According to lab measurements, Nd4InSbS9 (P43212, 293 K) has a unit cell of a = 10.07 Å, c = 27.83 Å, 23.5 Å³ per atom.
According to lab measurements, PrPtCd (P-62m, powder) has a unit cell of c = 4.06 Å.
According to lab measurements, ZnSnSb2 (F-43m) has a unit cell of a = 6.28 Å.
According to lab measurements, C2H6N5Cl (P212121, 293 K) has a unit cell of a = 5.54 Å, b = 7.71 Å, c = 13.4 Å, 10.2 Å³ per atom.
In the laboratory, BaTiO3 (P4mm, ferroelectric tetragonal perovskite, 300 K) shows a unit cell of a = 3.99 Å, c = 4.04 Å.
In the laboratory, CoSbS (Pmn21) shows a unit cell of a = 3.61 Å, b = 4.87 Å, c = 5.85 Å, 17.1 Å³ per atom.
In the laboratory, Li6Hf2O7 (C2/c, powder) shows a unit cell of a = 10.42 Å, b = 5.97 Å, c = 10.16 Å.
According to lab measurements, Rh3W (P63/mmc) has a unit cell of a = 5.45 Å, c = 4.35 Å, 14.0 Å³ per atom.
According to lab measurements, K3Ge4Au (Pmmn) has a unit cell of a = 6.66 Å, b = 11.91 Å, c = 6.08 Å, 30.1 Å³ per atom.
According to lab measurements, CaMg(CO3)2 (R-3, polycrystal) has a unit cell of a = 4.81 Å, c = 16.03 Å.
According to lab measurements, NdHg (Pm-3m) has a unit cell of a = 3.78 Å, 27.0 Å³ per atom.
According to lab measurements, SrCo2(PO4)2 (P-1) has a unit cell of a = 5.01 Å, b = 8.64 Å.
In the laboratory, C16F8I2 (P21/c, 123 K) shows a unit cell of a = 11.83 Å, b = 5.08 Å, c = 14.47 Å.
According to lab measurements, C18H22Al2O4S2 (P-1, 163 K) has a unit cell of a = 7.38 Å, b = 7.8 Å, c = 9.77 Å.
In the laboratory, C16H8Cl2N6NiO4 (P-1, 298 K) shows a unit cell of 10.7 Å³ per atom.
In the laboratory, ZrPtGa (P-62c) shows a unit cell of a = 7.14 Å, c = 7.06 Å.
According to lab measurements, Zr6CoSb2 (P-62m, polycrystal) has a unit cell of a = 7.76 Å, c = 3.65 Å.
In the laboratory, ZnPH5CNO3 (P21/c, 298 K) shows a unit cell of 10.2 Å³ per atom.
According to lab measurements, Ca7MgSi4O16 (Pnnm, 296 K) has a unit cell of a = 6.73 Å, b = 18.34 Å, c = 10.88 Å, 12.0 Å³ per atom.
In the laboratory, PrNiO3 (Pnma, ceramic, orthorhombic perovskite, Pbnm setting) shows a unit cell of a = 5.42 Å, b = 5.38 Å, c = 7.62 Å.
According to lab measurements, FeF3 (P321) has a unit cell of a = 5.2 Å, c = 6.66 Å, 13.0 Å³ per atom.
According to lab measurements, ScCu (Pm-3m) has a unit cell of a = 3.25 Å.
According to lab measurements, YS (Fm-3m) has a unit cell of a = 5.47 Å.
According to lab measurements, CdS (P63mc, powder, hexagonal wurtzite) has a unit cell of a = 4.13 Å.
In the laboratory, Fe0.76Mn0.24Pt (P4/mmm, 45 nm) shows a unit cell of c = 3.74 Å.
According to lab measurements, KYF4 (P32, 293 K) has a unit cell of a = 14.16 Å, c = 10.19 Å, 16.4 Å³ per atom.
According to lab measurements, CoSn (P6/mmm, hexagonal CoSn-type kagome) has a unit cell of a = 5.28 Å, c = 4.26 Å.
According to lab measurements, KNiAu3(CN)6 (P312, 100 K) has a unit cell of a = 6.75 Å, c = 7.75 Å.
According to lab measurements, C6H10BO2N3F4 (P21, 293 K) has a unit cell of 9.0 Å³ per atom.
According to lab measurements, PuGa5Co (P4/mmm) has a unit cell of c = 6.79 Å.
In the laboratory, MoS0.2Se1.8 (P63/mmc) shows a unit cell of a = 3.27 Å.
In the laboratory, Cs2AgF4 (I4/mmm) shows a unit cell of a = 4.58 Å, c = 14.19 Å, 21.3 Å³ per atom.